Values from experiment

According to lab measurements, Mg2.99Y0.01Sb1.5Bi0.5 (P-3m1) has a unit cell of a = 4.588 Å, c = 7.286 Å. In the laboratory, Sm2BiO2 (I4/mmm, powder) shows a unit cell of c = 13.51 Å.